Values from experiment

composition & method & Poisson's ratio \\
\hline
B6P (R-3m, polycrystal) & experiment & 0.11 \\
Ag (Fm-3m, 298 K) & experiment & 0.379 \\
Ti3SiC2 (P63/mmc) & experiment & 0.192 \\
Be (P63/mmc) & experiment & 0.033 \\
FePt (P4/mmm, 293 K) & experiment & 0.31 \\
Li (Im-3m) & experiment & 0.381 \\
MoNbV (Im-3m) & experiment & 0.375 \\
SiO2 (P42/mnm) & experiment & 0.204 \\
Ti4AlN3 (P63/mmc, polycrystal, 295 K) & experiment & 0.22 \\
TaV2 (Fd-3m, 300 K) & experiment & 0.375 \\
Ti0.862Al0.102V0.036 (P63/mmc, hcp alpha-prime martensite) & experiment & 0.323 \\
Cu3Sn (Cmcm, by the pulse-echo method) & experiment & 0.32 \\
Zr (P63/mmc, 298 K) & experiment & 0.323 \\
BaO (Fm-3m) & experiment & 0.297 \\
PbIn6Te10 (P3221, ceramic, alpha, trigonal filled beta-Mn type, 298 K) & experiment & 0.215 \\
CrB2 (P6/mmm, 300 K) & experiment & 0.207 \\
ZnSe (F-43m) & experiment & 0.298 \\
AlSb (F-43m) & experiment & 0.268 \\
Pb (Fm-3m, polycrystal, 295 K) & experiment & 0.44 \\
LaAl0.25Ni4.75 (P6/mmm, 295 K) & experiment & 0.31 \\
FeS2 (Pa-3, 295 K) & experiment & 0.16 \\
La2.5Ho0.5NbO7 (Cmcm, 97.1% dense) & experiment & 0.244 \\
Mg2Si0.3Sn0.7 (Fm-3m, cubic antifluorite, 300 K) & experiment & 0.191 \\
LiF (Fm-3m) & experiment & 0.214 \\
Bi (R-3m, polycrystal, 295 K) & experiment & 0.33 \\
KCl (Fm-3m, 298.15 K) & experiment & 0.259 \\
Hf3Ni(CuS4)2 (Fd-3m, 298 K) & experiment & 0.29 \\
Mo0.947Ti0.046C0.006 (Im-3m, 295 K) & experiment & 0.295 \\
NiO (Fm-3m, 298 K) & experiment & 0.28 \\
LiH (Fm-3m) & experiment & 0.106 \\
YbAl3 (Pm-3m, polycrystal, 97% dense, 295 K) & experiment & 0.181 \\
Sm2Zr2O7 (Fd-3m) & experiment & 0.278 \\